Going from CaV2O4 to Mn4Ta2O9, the band gap rises from 0.07 eV to 3.5 eV. PrO2 and KAl0.33Te1.67O6 have band gaps of 2.0 and 2.05 eV, respectively. How wide is the band gap in Ba2PbO4? It's around 1.7 eV. Take the band gap of NaBiMoWO8 to be about 3.24 eV. For Eu2O3, the band gap is 4.3 eV. Another example is Cd0.5Ca0.5O, with a band gap of 2.83 eV. With a band gap of 3.5 eV, LiTa3(Bi2O7)2 is a wide-gap material. Sr2WO5 is a wide-gap material with a band gap of about 4.0 eV.